Band gap
- Sr0.95La0.05TiO3: 3.02 eV
- LaPdBi: 0.05 eV
- LaBS3: 3.18 eV
- LaCu6: 0 eV
- CsLa2Ti2NbO10: 3.85 eV
- LaZn3P3: 0.4 eV
- LiLa3GeS7: 3.02 eV
- LiLaSiS4: 3.71 eV
- LaC2: 0 eV
- LiLa3SnS7: 2.4 eV